[measured] Zr0.7982Hf0.2018SiO4 (I41/amd): unit cell = a = 6.58 Å, c = 5.96 Å
[measured] La2ClCN3 (Cmmm, 293 K): unit cell = a = 13.39 Å, b = 9.63 Å, c = 3.96 Å
[measured] K3W2 (C2/c): unit cell = 50.0 Å³ per atom
[measured] Mg2SiO4 (Imma): unit cell = a = 5.7 Å, b = 11.46 Å, c = 8.26 Å
[measured] Bi1.99Ta0.01Se3 (R-3m, 300 K): unit cell = a = 4.14 Å, c = 28.64 Å
[measured] RbFe2F6 (Pnma, 296 K): unit cell = a = 7.02 Å, b = 7.45 Å, c = 10.18 Å, 14.8 Å³ per atom
[measured] V2PC (P63/mmc, powder, 293 K): unit cell = a = 3.08 Å, c = 10.92 Å
[measured] CrUO4 (Pbcn, powder): unit cell = a = 4.87 Å
[measured] KB5H5 (P21/c): unit cell = 11.1 Å³ per atom
[measured] ZnH4C4O4 (C2, 293 K): unit cell = 10.4 Å³ per atom
[measured] La2B4Rh5 (Fmmm): unit cell = a = 5.51 Å, b = 9.96 Å, c = 11.34 Å, 14.2 Å³ per atom
[measured] BaSm2CoO5 (Immm): unit cell = c = 11.7 Å
[measured] Ba2CaOsO6 (Fm-3m): unit cell = a = 8.36 Å, 14.6 Å³ per atom
[measured] LaFeO3 (Pnma, powder, orthorhombic perovskite, Pbnm setting, 300 K): unit cell = a = 5.56 Å, b = 5.57 Å, c = 7.86 Å
[measured] PbSeO3 (P21/m): unit cell = 16.0 Å³ per atom
[measured] RbBrO3 (R3m, powder, 298 K): unit cell = a = 6.22 Å, c = 8.1 Å
[measured] SrCa(FeO2)2 (P4/mmm, 295 K): unit cell = a = 3.96 Å
[measured] CuSbS2 (Pnma): unit cell = a = 6.01 Å, b = 3.78 Å, c = 14.46 Å, 20.5 Å³ per atom
[measured] BaAlSi (P6/mmm): unit cell = a = 4.29 Å, c = 5.14 Å
[measured] Li2ZnI4 (Pnma): unit cell = a = 14.83 Å, b = 8.56 Å, c = 7.01 Å, 31.8 Å³ per atom
[measured] NaAlH8N2F6 (Fm-3m, 295 K): unit cell = a = 8.35 Å, 8.1 Å³ per atom
[measured] C5H11O2NS (P21): unit cell = 9.0 Å³ per atom
[measured] BaNaAlF6 (Pna21): unit cell = a = 18.64 Å, b = 5.44 Å, c = 9.89 Å, 13.9 Å³ per atom
[measured] C4H2P2OCl4 (P-421m, 193 K): unit cell = a = 9.04 Å, c = 6.24 Å, 19.6 Å³ per atom